strontium orthovanadate
Band gap: 3.75 eV

Li0.016Ni0.984O
Band gap: 3.85 eV

Si4Al2O2N6
Band gap: 6.2 eV

Ti0.99Cu0.01O2
Band gap: 3.08 eV